Some typical values of the forbidden gap are 0 eV for Rh3Th7, 0 eV for RhSn2, 0 eV for RhBe2 and 0 eV for CuRh2S4.